Cs2TiBr6 is a semiconductor. Its band gap is 1.8 eV. For TiN, the band gap is zero. BaBi4Ti4O15's band gap is 3.3 eV. How wide is the band gap in Fe10Ti10O35? It's 2.5 eV. What is the band gap of CaBi4Ti4O15? It is 3.36 eV. $E_g$(Ti0.96Cu0.04O2) = 3.06 eV.